The bandgap is 0 eV for ScPd₂Sn, 0 eV for polonium (Po), 0.3 eV for Pr0.5Sr0.5MnO3, 2.0 eV for PrO₂, 0 eV for Pr₂Rh₃Ge₅, 0 eV for PrB₂Rh₂C, 0 eV for PrNi₅, 1.87 eV for Pr₄Se₃O₄, 2.12 eV for CsZnPrTe₃ and 2.6 eV for PrSF.